The band gap of Fe2SiS4 is approximately 1.54 eV.

CoC2(SN)2 exhibits a band gap of approximately 3.2 eV.

Going from KBi3S5 to Eu3S4, the band gap rises from 1.26 eV to 1.7 eV.

K2SnAs2S6 is a semiconductor whose band gap is 1.89 eV.

The band gap in AsI3(S8)3 amounts to approximately 2.31 eV.